Gap
- ZnSnP₂ (chalcopyrite): 1.66 eV
- NiPSe₃: 1.2 eV
- NaMnPO₄: 5.18 eV
- BaNb₂P₂O₁₁: 3.55 eV
- InPS₄: 3.44 eV
- TlSbP₂S₆: 2.34 eV